For CaIrSi3, the band gap is zero.

For Ca3Pd4Bi8, the band gap is zero.

How wide is the band gap in Ca6Sb0.94Bi1.06N2? It's approximately 1.1 eV.

For calcium iodide (CaI2), the band gap is about 6.0 eV.

Going from Ca0.98Mg0.02TiO3 to calcium oxide, the band gap rises from 3.44 eV to 7.0 eV.

Another example is calcium niobium oxynitride (CaNbO2N), with a band gap of 2.0 eV.

Ca2Sb2O2S3 has a 2.36 eV band gap.

The valence and conduction bands of calcium sulfide are separated by 4.4 eV.

It takes around 7.0 eV to lift an electron across the band gap of dicalcium magnesium disilicate (Ca2MgSi2O7).